Table 6. Energy gap of some solids
Material	$E_g$ (eV)
OsSi	0.34
AgYSiS4	3.18
AgGaSiSe4	2.63
Eu2SiO4	2.5
CePt2Si2	0
Cu1.93Zn0.98Si1.03Se4	2.22